| Material | Gap (eV) |
|---|---|
| Cu2PbGeS4 | 1.55 |
| Ta2NiS5 | 0.27 |
| Cs2Sb2Sn3S10 | 2.34 |
| ZnBaOS | 3.9 |
| Tl4GeS4 | 2.1 |
| Mg(ScS2)2 | 3.0 |
| CoPS | 0.4 |
| MgYb2S4 | 2.5 |
| Cs2Hg3S4 | 2.81 |
| ZrS3 | 2.1 |